Laboratory data

Mg (P63/mmc, at room temperature, on a single crystal) was studied experimentally, and its elastic constant C11 equals 59 GPa.